| Compound | Band gap (eV) |
|---|---|
| Ca(ZnSb)2 | 0.26 |
| Zn2Te3O8 | 3.75 |
| ZnBaOS | 3.9 |
| Cd0.9Zn0.1Te | 1.57 |
| Zr2Si | 0 |
| Ti0.95Zr0.05O2 | 2.81 |
| Ba4Hf1.056Zr2.944S12 | 1.88 |
| AsOsZr | 0 |
| Li2ZrTeO6 | 4.06 |
| ZrS2 | 1.68 |